Table 3. Gap of some solids
Material	$E_g$ (eV)
CsNdNb2O7	3.64
CsTaN2	2.2
Cs2SnCl2.68Br3.32	3.55
CsIO2F2	4.5